Ru2Zr is metallic, so its forbidden gap is 0 eV. For OsZr, the forbidden gap is zero. Zirconium monoarsenide is a metallic conductor, and has no forbidden gap. CsCuZrS3 exhibits a forbidden gap of 1.42 eV.